CuGe2Hf
Band gap: 0 eV

Cu2GeS2.4Se0.6
Band gap: 1.57 eV

CeInCu2
Band gap: 0 eV

CuNbO3 (monoclinic)
Band gap: 2.0 eV

copper aluminum disulfide
Band gap: 3.5 eV

Ba2Cd2Cu2S5
Band gap: 2.21 eV

Cu3NbS3.4Se0.6
Band gap: 2.44 eV

EuErCuS3
Band gap: 1.93 eV

Li2CuMo2O8
Band gap: 1.54 eV

CuLa3GeSe7
Band gap: 2.0 eV